The valence and conduction bands of lithium fluoride (LiF) are separated by 13.7 eV.

CsBe2BO3F2's band gap is 8.23 eV.